Lanthanum orthochromite is a wide-gap material whose forbidden gap is 3.21 eV. SnPbO3 has a forbidden gap of 2.8 eV. For copper(I) chromite (CuCrO2), the forbidden gap is 3.2 eV. LiNb0.3Ta0.7O3 possesses a forbidden gap of around 4.09 eV. The valence and conduction bands of GdV2BiO8 are separated by 2.6 eV. $E_g$(bismuth titanium niobate) = 3.1 eV.